La5Si3 is a metal ($E_g$ = 0 eV). CeMo2Si2C has no band gap: it is a metal. The band gap of La3Pd5Si is 0 eV, as it is metallic. Cd4SiS6's band gap is 2.75 eV.